Eg(Sr2TaInO6) = 3.84 eV. CeIn3 is a metal (Eg = 0 eV). In4SnSe4 is a semiconductor. Its band gap is around 1.6 eV. La3In is a metal (Eg = 0 eV).